composition, source, unit cell
"C4H9Br2Si (P-1, 293 K)", experimental, 12.4 Å³ per atom
"C16H23N3O5 (P1, 120 K)", experimental, 8.9 Å³ per atom
"C3HClS (P21/c, 123 K)", experimental, 14.9 Å³ per atom
Ba2FeMo0.5W0.5O6 (Fm-3m), experimental, a = 8.12 Å
CaAu2O4 (I41/a), experimental, "a = 5.99 Å, c = 10.04 Å, 12.9 Å³ per atom"
Co(IO3)2 (P21), experimental, "a = 10.94 Å, b = 5.07 Å, c = 10.94 Å"
RbBe2P3O10 (C2/c), experimental, 13.1 Å³ per atom
"C4H7O2 (P1, 296 K)", experimental, 8.5 Å³ per atom